K₂PdC₂ (E_g = 2.55 eV) is a semiconductor. The band gap of Pb₂Pd is 0 eV, as it is metallic. EuPdIn is metallic, so its band gap is 0 eV. The band gap of LaPd₂Sb₂ is 0 eV, as it is metallic. Pd₂HfAl has no band gap: it is a metal. What is the band gap of Pb₃Na? It has none, as it is a metal. What is the band gap of Pb2.8SBr1.8I1.9? It is 2.29 eV. The band gap of CsPbBr0.9Cl2.1 (2.72 eV) is narrower than that of CsPb2Cl0.93Br4.07 (3.88 eV). Pb₇S₂Br₁₀ exhibits a band gap of approximately 2.0 eV.